| formula | unit cell, experimental |
|---|---|
| Cs3CoCl5 (I4/mcm) | a = 9.063 Å, c = 14.45 Å, 32.97 Å³ per atom |
| Na2PdC2 (P-3m1, powder) | c = 5.267 Å |
| LaIr2Si2 (I4/mmm, powder, ThCr2Si2-type (low-temperature polymorph), 300 K) | a = 4.111 Å, c = 10.3 Å |
| La2CoTiO6 (P21/c, powder, 295 K) | a = 5.557 Å, b = 5.572 Å |
| EuLaCuS3 (Pnma, powder) | a = 8.137 Å, b = 4.059 Å, c = 15.984 Å |
| ZrH12C4S2Cl4 (Cc, 120 K) | 14.42 Å³ per atom |
| Na0.9624CoO2 (R-3m) | a = 2.89 Å, c = 15.61 Å |
| MnC10SO4F5 (P21/c, 133 K) | 14.10 Å³ per atom |
| KLuW2O8 (C2/c, 293 K) | 12.78 Å³ per atom |
| La2NiO3F2 (Cccm, powder, orthorhombic distorted Ruddlesden-Popper n=1, Cccm setting) | a = 12.84 Å |
| YBaCuFeO5 (P4/mmm, tetragonal layered double perovskite, 90 K) | a = 3.868 Å, c = 7.637 Å |
| Nd2NaRuO6 (P21/c, powder, monoclinic double perovskite, P21/n setting, 4 K) | a = 5.481 Å, b = 5.902 Å, c = 7.873 Å |
| NaTmS2 (R-3m, 293 K) | a = 3.916 Å, c = 19.767 Å, 21.88 Å³ per atom |
| BaNd2CoO5 (Immm) | a = 3.808 Å, b = 5.956 Å, c = 11.8 Å |
| UPSe (P4/nmm, powder) | a = 3.951 Å, c = 8.185 Å |
| H11C6Cl3O2 (P212121, 173 K) | a = 5.979 Å, b = 9.955 Å, c = 15.743 Å, 10.65 Å³ per atom |
| CaH4C4O6 (C2221, 298 K) | a = 7.642 Å, b = 9.966 Å, c = 7.239 Å, 9.19 Å³ per atom |
| Zn2SnO4 (Fd-3m, powder, inverse spinel) | a = 8.657 Å |
| BaCoP2O7 (P-1) | 12.73 Å³ per atom |
| C9H6DyO7 (P-1, 293 K) | 11.00 Å³ per atom |
| Na2MgH8S2O12 (P21/c) | 9.98 Å³ per atom |
| Si3Os2 (P-4c2) | a = 5.576 Å, c = 8.846 Å, 13.75 Å³ per atom |
| H4CN2O (P-421m, 293 K) | a = 5.578 Å, c = 4.686 Å, 9.11 Å³ per atom |
| Co2GeO4 (Fd-3m, powder) | a = 8.33 Å |